Some typical values of the forbidden gap are 0 eV for Yb₂AlSi₂, 1.68 eV for Ag₂In₂SiSe₆, 6.6 eV for BaSi₂O₂N₂, 4.74 eV for SmOCl, 5.0 eV for Sm₂O₃, 2.23 eV for Sm₄GaSbS₉, 0 eV for SmCo₉Si₄, 0 eV for SmPt₃Si, 2.2 eV for CsSmGeSe₄ and 0.7 eV for Sm₂Te₃.